With an energy gap of approximately 5.0 eV, Mg2PN3 is a wide-gap material. Mo3C2 is a metal ($E_g$ = 0 eV). The valence and conduction bands of cesium molybdenyl iodate (CsMoO3(IO3)) are separated by approximately 3.1 eV. TlMo6Se8 has an energy gap of 0 eV. It is a metal. AgMo6Se8 is a metal ($E_g$ = 0 eV). What is the energy gap of AgMo6S8? It has none, as it is a metal.